Table 8. Band gap of some solids
Material	E_g (eV)
RhZr2	0
NaRhO2	1.8
RhBe2	0
Rh3Y7	0
LuRh5	0
ZrRhSi	0
MoRh2	0
LaRh3	0
PrB2Rh2C	0
Rh3Y	0